The band gap is 3.3 eV for Cs₂Te, 3.4 eV for Cs2SnCl2.35Br3.65, 2.5 eV for Cs₂Tl₂Cl₆, 2.5 eV for CsTl0.84Cl3, 3.5 eV for CsZr0.5W1.5O6, 1.35 eV for Cs2WO1.3Cl4.7, 3.35 eV for Cs₂KBiCl₆, 1.55 eV for Cs₂FeAgCl₆, 3.64 eV for CsNdNb₂O₇ and 2.08 eV for CsPbPSe₄.